The gap is 5.68 eV in magnesium metagermanate (MgGeO3), against 1.65 eV in germanium monosulfide (GeS).